Reported measurements

formula	unit cell (lab-measured)
BS2 (P21/c)	21.3 Å³ per atom
MgSiO3 (P21/c)	10.5 Å³ per atom
SrPPt3 (P4/nmm, polycrystal)	a = 5.81 Å, c = 5.38 Å
H7C3N2 (C2/c, 120 K)	8.7 Å³ per atom
Mg0.59Zn0.41WO4 (P2/c, 293 K)	a = 4.69 Å, b = 5.69 Å, c = 4.93 Å
HfW2 (Fd-3m)	a = 7.57 Å, 18.1 Å³ per atom
Ba2LuTaO6 (Fm-3m)	a = 8.38 Å
NaMgF3 (Pnma, 100 K)	a = 5.48 Å, b = 7.64 Å, c = 5.33 Å, 11.2 Å³ per atom
Sc0.88V0.12N0.86O0.14 (Fm-3m, in the basal plane)	a = 4.45 Å
Gd3GaO6 (Cmc21)	a = 8.99 Å, b = 11.28 Å, c = 5.48 Å
C3H2 (P21/c, 295 K)	10.3 Å³ per atom
ZnFe2O4 (Fd-3m, nanostructure, 295 K)	a = 8.45 Å